Li is a metallic conductor, and has no band gap.

Li4WO5 is a wide-gap material. Its band gap is 4.0 eV.

Take the band gap of LiEuAsS3 to be about 2.0 eV.

Take the band gap of LiInS2 to be 3.57 eV.